Measured properties

formula	value (measured) [eV]
GaAs (F-43m, film): Allowed direct gap (valence-band top to the Gamma-derived conduction state, above the minimum gap) of the (GaAs)2/(AlAs)2 (001) superlattice (n = 2)	2.19
SiO2 (Fd-3m): Experimental bulk band gap of SiO2 in the low-quartz structure (P3221); the gap itself, not a shift from Fd-3m cristobalite	9.65
InP (F-43m): Bowing parameter b of the direct gap of In1-xGaxP at room temperature, E0(x) = (1-x)E0(InP) + xE0(GaP) - b x(1-x); positive b means the gap rises with Ga less than linear interpolation gives	0.76
W (Im-3m): Formation enthalpy of a single W vacancy in bcc tungsten (positive: energy cost of creating one vacancy), ±0.2 eV	3.6
In2O3 (Ia-3, film): Room-temperature fundamental band gap of rhombohedral (R-3c) In2O3, 3.02 ± 0.15 eV, against 2.93 ± 0.15 eV for cubic Ia-3 in the same study: slightly larger, but equal within error. Each is the measured absorption onset minus a calculated onset-to-gap offset (0.14 eV for R-3c, 0.62 eV for Ia-3)	3.02
SiO2 (P3121): Activation energy for migration of free interstitial alkali ions (M+ such as Li+; the species is not singled out) along the c-axis channels of alpha-quartz, after irradiation has freed them from their traps (positive barrier; uncertainty 0.01 eV)	0.14
InP (F-43m, 77 K): Optical position above the valence-band maximum of a deep level in InP that is related to the phosphorus vacancy. The attribution rests on its dependence on phosphorus pressure during annealing; it is not shown to be the isolated vacancy	0.74
SiC (P63mc, 6-layer polytype): Shallower of the two acceptor levels of dilute Be in 6H-SiC, as its height above the valence band top (positive = into the gap), from the Hall effect	0.42